Li₄WO₅
Band gap: 4.0 eV

HfO₂
Band gap: 5.8 eV

BiMnVO₅
Band gap: 1.8 eV

Ga₂O₃ (β)
Band gap: 4.85 eV

Ba₃Lu₄O₉
Band gap: 5.64 eV

MgTi₂O₅
Band gap: 3.6 eV